Bandgap
- Tl2GeSe3: 1.7 eV
- TlS: 0.9 eV
- AuTl2: 0 eV
- Tl2CdGeSe4: 1.71 eV
- Tl2Ge2S5: 2.6 eV
- Tl4PbSe3: 0.34 eV